The band gap in BeS amounts to approximately 5.5 eV.

Nb2Be17 has no band gap: it is a metal.

KBe2BO3F2 exhibits a band gap of around 8.43 eV.

The valence and conduction bands of Be0.6Zn0.4O are separated by 5.01 eV.